The band gap of Ta₇Fe₃B₈ is 0 eV, as it is metallic. For TaFeSb, Eg = 0.53 eV.